SrCd₂P₂ has a forbidden gap of approximately 1.29 eV. The accepted value for the forbidden gap of SrZnSiSe₄ is 1.93 eV.